Table 5. Band gap of some solids
Material	$E_g$ (eV)
Sn7Ru3	0
Pb0.83Sn0.17Se	0.11
Ga2GeSnSe6	1.98
Li2HgSnSe4	1.93
IrSn2	0
Cs2MgSn3Se8	1.92